Experimental results

compound & method & unit cell \\
\hline
CeSi2 (I41/amd) & experiment & a = 4.19 Å, c = 13.92 Å \\
VPt4 (Fm-3m) & experiment & a = 3.887 Å \\